CaPtSi3
Band gap: 0 eV

Ca2NiOsO6
Band gap: 0.33 eV

CaMg2N2
Band gap: 3.2 eV

Ca3Ti2O7
Band gap: 3.94 eV

Ca2Ge7O16
Band gap: 5.5 eV

CaFe4Sb12
Band gap: 0 eV

Ca2CuO3
Band gap: 1.7 eV

CaAlSi
Band gap: 0 eV

BaCd2P2
Band gap: 1.46 eV

EuCdGeS4
Band gap: 2.5 eV